What is the bandgap of TiAl? It has none, as it is a metal.

Ti4Co2O is metallic, so its bandgap is 0 eV.

Li2La2Ti3O10 exhibits a bandgap of approximately 3.64 eV.

SrLa4Ti4O15 is known to have a bandgap of 3.82 eV.

For SrTi(PO4)2, the bandgap is about 3.6 eV.

The bandgap of K0.5Bi0.5TiO3 is around 3.01 eV.

Ti5Si3 has a bandgap of 0 eV. It is a metal.

The accepted value for the bandgap of K2TiCu2S4 is around 2.04 eV.

Ti3Ir has no bandgap: it is a metal.

For Cs2Sn0.5Ti0.5Br6, the bandgap is 1.82 eV.